ZnRh2O4 is a semiconductor whose energy gap is about 2.2 eV. Another example is BaZnGeSe4, with an energy gap of 2.46 eV. K2ZnTe2 is a semiconductor whose energy gap is 3.0 eV. Another example is RbZn2BBr2O3, with an energy gap of 5.79 eV. For Cd0.37Zn0.63Se, $E_g$ = 2.23 eV. Consider ZnSnO3, which has an energy gap of approximately 3.5 eV. For Cs2ZnGe3Se8, the energy gap is 2.31 eV. ZnGa2Se4 possesses an energy gap of about 2.2 eV. For Ba2La2Zn(WO6)2, the energy gap is 3.75 eV. K2ZnS2 ($E_g$ = 3.9 eV) is a wide-gap material.